The band gap is 0 eV for LaMg, 8.5 eV for CsMgCl₃, 3.43 eV for LiMgVO₄, 1.6 eV for Mg₃P₂, 2.43 eV for LiMgP, 3.6 eV for Sr₂MgWO₆, 5.0 eV for Mg₂PN₃, 2.38 eV for MgY₂S₄, 0.26 eV for CaMgSi and 7.9 eV for Ca0.999Eu0.001MgSi2O6.